CuInS0.8Se1.2 is a semiconductor with a band gap of 1.09 eV. Cu3LuS3 has a 1.5 eV band gap.